Another example is Ni₃(PO₄)₂, with a band gap of 4.74 eV.

The band gap in La₄Se₃O₄ amounts to about 1.89 eV.